Another example is Cs2UCl6, with an energy gap of 3.17 eV. UAl3 is a metal (Eg = 0 eV). UIr3B2 has no energy gap: it is a metal. USn3 is a metallic conductor, and has no energy gap. For U3Ir, the energy gap is zero. UO3 is known to have an energy gap of 2.3 eV.